Li₂PdO₃ (E_g = 2.29 eV) is a semiconductor.

LiCdP is a semiconductor. Its band gap is 1.3 eV.

The valence and conduction bands of LiTaO₃ are separated by around 4.7 eV.

Li₂B₄O₇ has a band gap of about 10.1 eV.

SrLiAl₃N₄ has a 4.7 eV band gap.

The accepted value for the band gap of Li₂GeTeO₆ is approximately 4.65 eV.

LiTa₃(Bi₂O₇)₂ is known to have a band gap of 3.5 eV.

What is the band gap of Li₂La₂Ti₃O₁₀? It is 3.64 eV.

The band gap of LiLa₃GeS₇ (3.02 eV) is narrower than that of Li₂BaGeS₄ (3.66 eV).